Band-gap energy
- BS: 3.1 eV
- ThB: 0 eV
- W2B: 0 eV
- YNi4B: 0 eV
- B4Rh4Th: 0 eV
- LuNiBC: 0 eV